Eg(KZn₂BO₃Br₂) = 5.93 eV.

YRuB₂ is a metallic conductor, and has no energy gap.

The accepted value for the energy gap of KB₃P₂S₁₀ is about 3.49 eV.

MgB₇ is a semiconductor whose energy gap is approximately 1.9 eV.